Reported measurements

[lab-measured] Mn3Ga (P63/mmc, polycrystal, 5 K): Net saturation moment at 5 K, averaged over Mn and Fe atoms, of hexagonal Mn2.9Ga with Fe replacing 20% of the Mn (not Ga): value = 0.15 muB per transition-metal atom